{"formula": "Hg6P4PbCl6 (P213, 293 K)", "source": "measured", "unit cell": "a = 11.88 Å, 24.7 Å³ per atom"}
{"formula": "Ba3La2C5O15F2 (C2/m)", "source": "measured", "unit cell": "13.5 Å³ per atom"}
{"formula": "BaAl2O4 (P6322)", "source": "measured", "unit cell": "a = 5.23 Å, c = 8.8 Å, 14.9 Å³ per atom"}
{"formula": "Cu1.83Mn0.40Fe0.77BO5 (P21/c, monoclinic ludwigite, 300 K)", "source": "measured", "unit cell": "a = 3.13 Å, b = 12.03 Å, c = 9.49 Å"}
{"formula": "Tl8Sb21As19Pb4S68 (P1)", "source": "measured", "unit cell": "48.9 Å³ per atom"}
{"formula": "Na2Mn3H4S3O16 (Cmc21, 129 K)", "source": "measured", "unit cell": "a = 18.07 Å, b = 7.85 Å, c = 9.9 Å, 12.5 Å³ per atom"}
{"formula": "AgCON (R-3)", "source": "measured", "unit cell": "a = 15.39 Å, c = 5.71 Å, 16.3 Å³ per atom"}
{"formula": "Cu3Sb0.98Al0.02Se4 (I-42m, 98% dense)", "source": "measured", "unit cell": "a = 5.65 Å, c = 11.25 Å"}